ScS is a metal ($E_g$ = 0 eV).

Cd(SbO₃)₂ possesses a band gap of approximately 3.48 eV.

LaOs₄Sb₁₂ is a metal ($E_g$ = 0 eV).

How wide is the band gap in AlSb? It's around 1.6 eV.

The valence and conduction bands of ZnSb₂O₆ are separated by around 3.38 eV.

Al0.2Ga0.8Sb ($E_g$ = 0.94 eV) is a semiconductor.

With a band gap of about 1.43 eV, Ba₂AsSbSe₅ is a semiconductor.

Cs3Sb1.86Bi0.14Cl9 is a semiconductor with a band gap of about 2.88 eV.

SbF₃'s band gap is approximately 4.3 eV.

KSb's band gap is about 0.9 eV.